Take the band gap of Cd₅Te₄Se to be 1.43 eV. The accepted value for the band gap of GaTe is 1.66 eV.